Laboratory data

MnO2 (Pnma, 295 K) | measured | unit cell b = 2.86 Å
C8H12O6U (P-1, 298 K) | measured | unit cell 9.4 Å³ per atom
Ag3IN2O6 (P212121) | measured | unit cell a = 7.53 Å, b = 7.86 Å, c = 12.47 Å, 15.4 Å³ per atom
La10Al5Br4 (I4/mcm, 293 K) | measured | unit cell a = 8.27 Å, c = 32.84 Å, 29.6 Å³ per atom
PuPd (Pnma) | measured | unit cell a = 7.04 Å, b = 4.55 Å, c = 5.66 Å, 22.7 Å³ per atom
Al1.977Fe0.028Si0.995O5 (Pnma, 300 K) | measured | unit cell a = 7.68 Å
TiB2 (P6/mmm) | measured | unit cell a = 3.03 Å, c = 3.24 Å, 8.6 Å³ per atom
Al2Si2PbO8 (C2/c, 293 K) | measured | unit cell b = 13.04 Å
C3H4N2O (P212121, 173 K) | measured | unit cell b = 8.29 Å
BaPd5 (P6/mmm) | measured | unit cell a = 5.49 Å, c = 4.34 Å
W18O49 (P2/m) | measured | unit cell a = 18.32 Å, b = 3.78 Å, c = 14.03 Å
C8H6BrN (P-1, 296 K) | measured | unit cell a = 7.52 Å, b = 7.84 Å, c = 7.94 Å
CeOs2Si2 (I4/mmm) | measured | unit cell a = 4.16 Å, c = 9.85 Å
Co0.4Zn0.6Fe2O4 (Fd-3m, 295 K) | measured | unit cell a = 8.42 Å
LaAuGe (P63mc) | measured | unit cell c = 8.16 Å
Ag3Zn2SbO6 (C2/m, powder, monoclinic honeycomb delafossite) | measured | unit cell a = 5.38 Å, b = 9.31 Å, c = 6.5 Å
Sn5Ir6B2 (P-62m) | measured | unit cell a = 6.59 Å, c = 5.59 Å
C8H6Br2CuN2 (C2/m, 138 K) | measured | unit cell 11.8 Å³ per atom
Rb2Ba3P4O14 (P212121, 173 K) | measured | unit cell a = 8.95 Å, b = 9.41 Å, c = 18.43 Å, 16.9 Å³ per atom
C6H6AsN18 (P-1, 193 K) | measured | unit cell 12.1 Å³ per atom
BaNiF4 (Cmc21) | measured | unit cell c = 5.78 Å
CeLiGe2 (Pnma, 200 K) | measured | unit cell a = 7.82 Å
Na3MgP2HO8 (P-1, 293 K) | measured | unit cell 10.9 Å³ per atom
CuTe2I (P21/c) | measured | unit cell 31.0 Å³ per atom